V2O3 (Ia-3, powder, cubic bixbyite, for V, 4 K) | experimental | ordered moment 0.71 μB
Cr0.955Fe0.045 (Im-3m, for Cr, 4.2 K) | experimental | ordered moment 0.69 μB